Reported measurements

KCl (Fm-3m, threshold of recombination-luminescence excitation) | experimental | band gap 8.1 eV